Task: give the experimental result for YSbPt (F-43m, polycrystal, 92.4% dense, 1.8e+19 carriers per cm³, Hall, 300 K).
Answer: hole mobility 164 cm²/(V s)

Q: What hole mobility has been measured for YSbPt (F-43m, Hall, 350 K)?
A: 300 cm²/(V s).

Task: give the experimental result for GaP (F-43m, Hall, 295 K).
Answer: hole mobility 135 cm²/(V s)

Q: What hole mobility has been measured for Sn1.03Te (Fm-3m, 9.8e+19 carriers per cm³, Hall, 295 K)?
A: 151.8 cm²/(V s).

Q: What hole mobility has been measured for CuI (F-43m, 4.1e+16 carriers per cm³, Hall, 295 K)?
A: 12.81 cm²/(V s).

Q: What hole mobility has been measured for Cu3PSe4 (Pmn21, 295 K)?
A: 10 cm²/(V s).

Task: give the experimental result for Al1.03V0.97Fe2 (Fm-3m, 1.2e+21 carriers per cm³, Hall, 300 K).
Answer: hole mobility 40.2 cm²/(V s)

Task: give the experimental result for TlBr (Pm-3m, drift, 295 K).
Answer: hole mobility 2 cm²/(V s)